Table 1. Bandgap of some solids
Material	$E_g$ (eV)
ScV0.2P0.8O4	4.18
V₁₁Ge₈	0
Cs₂NaVCl₆	2.64
VI₃	0.7
TmV₂BiO₈	2.61
V₃Al	0
Ti0.875V0.125O2	2.59
YVO₃	1.7
ScVO₄	3.49
V₃Ga	0